Laboratory data

composition, source, bulk modulus [GPa]
"Cu (Fm-3m, fcc, 300 K)", measured, 137.3
"FeWO4 (P2/c, powder)", measured, 136
"NaTaF6 (Fm-3m, powder)", measured, 14.47
"NaOsO3 (Pnma, orthorhombic perovskite)", measured, 152
RbBr (Fm-3m), measured, 13.8
"Sn (I41/amd, beta-Sn, body-centred tetragonal, 300 K)", measured, 54.7
"FeAs (Pnma, powder, orthorhombic MnP-type, 300 K)", measured, 113.5
"Tm2O3 (Ia-3, powder, cubic C-type)", measured, 149
"MoTe2 (P63/mmc, by x-ray diffraction under pressure, on a powder)", measured, 39.4
"MoN2 (R3m, powder, 300 K)", measured, 77
"Li3AlH6 (R-3, powder)", measured, 32
RhN2 (Pnnm), measured, 235